The bandgap is 3.47 eV for NaBi(WO₄)₂, 0.24 eV for Mg3Sb1.2Bi0.8, 2.3 eV for KBiP₂S₆, 0.6 eV for silver bismuth selenide (AgBiSe₂), 2.62 eV for Bi0.6Dy0.4VO4, 4.55 eV for Bi(BO₂)₃, 3.1 eV for Bi₁₂TiO₂₀, 1.81 eV for TlBiP₂S₆, 0.1 eV for U₃Bi₄Ni₃ and 0.92 eV for Ba₂TbBiO₆.